composition & method & value [cm-1/GPa] \\
\hline
CaZnF4 (I41/a, scheelite): Ag 202 cm-1, slope over 0-1.5 GPa & experiment & 5.33 \\
CaF2 (Fm-3m, fluorite, 300 K): T2g, dnu/dp & experiment & 5.26 \\